What is the band gap of EuZrS3? It is around 1.09 eV. Zr5Re24 has no band gap: it is a metal. Bismuth zirconate (Bi2Zr2O7) is a semiconductor. Its band gap is 2.27 eV. The band gap in KZrCuS3 amounts to 1.4 eV. Zirconium pentatelluride (Eg = 0.07 eV) is a narrow-gap material. The band gap of ZrNb6 is 0 eV, as it is metallic.